Barium copper sulfur fluoride (BaCuSF) is a wide-gap material. Its forbidden gap is 3.2 eV.

Barium magnesium fluoride (BaMgF4) (Eg = 9.5 eV) is an insulator.

With a forbidden gap of about 2.48 eV, Cd2NF is a semiconductor.

The forbidden gap of LaS0.813Se0.187F is about 2.53 eV.

With a forbidden gap of 11.0 eV, aluminum trifluoride is an insulator.

Cadmium difluoride possesses a forbidden gap of 8.0 eV.

RbPbCO3F is a wide-gap material whose forbidden gap is 4.1 eV.

It takes around 4.05 eV to lift an electron across the forbidden gap of Bi7O5F11.

BaTeH2(OF2)2 is an insulator whose forbidden gap is 5.9 eV.

The accepted value for the forbidden gap of Sn3PO4F3 is 4.31 eV.